Values from experiment

compound	unit cell (lab-measured)
RuN2 (Pnnm)	a = 4.073 Å, b = 4.888 Å, c = 2.707 Å
Tb10RuAl3 (P63/mmc)	a = 9.503 Å, c = 9.575 Å